Table 7. Energy gap of some solids
Material	Eg (eV)
In0.82Ga0.18As	0.54
chromium arsenide	0
LiAsSe2	1.06
AsP	0.23
RuPAs	0.8
Tl2Sn(AsS3)2	1.68
In0.821Ga0.179As	0.54
As0.72P0.28	0.17
boron arsenide (BAs)	1.82
CaPd2As2	0